Be₃Al₂Si₆O₁₈'s band gap is 8.9 eV.

The band gap of AuAl is 0 eV, as it is metallic.

The valence and conduction bands of FeGa2.724Al0.276 are separated by around 0.42 eV.

The accepted value for the band gap of Al0.4Ga0.6Sb is 1.16 eV.